Cu2PbO2 has a 1.7 eV forbidden gap. Lead germanate (Pb5Ge3O11) is known to have a forbidden gap of 3.2 eV. Pb3P2S8 has a forbidden gap of 2.4 eV. Pb3Zr5 has no forbidden gap: it is a metal. The forbidden gap of KPb2Br5 is 4.12 eV. The valence and conduction bands of plumbous chloride are separated by 4.88 eV. For Ag2PbSiS4, the forbidden gap is 1.87 eV. Pb0.91Ge0.09Se possesses a forbidden gap of about 0.28 eV. The conduction band of Pb5(VO4)3Cl lies 2.99 eV above its valence band. The accepted value for the forbidden gap of Pb10Ag3Sb11S28 is 1.39 eV.